Nickel trialuminide (NiAl₃) has a bandgap of 0 eV. It is a metal.

Uranium trialuminide (UAl₃) is a metallic conductor, and has no bandgap.

Copper(I) tetrabromoaluminate exhibits a bandgap of approximately 4.39 eV.

The bandgap of AlNb₂ is 0 eV, as it is metallic.

For cadmium thioaluminate (CdAl₂S₄), Eg = 4.2 eV.

The conduction band of aluminium antimonide (AlSb) lies 1.6 eV above its valence band.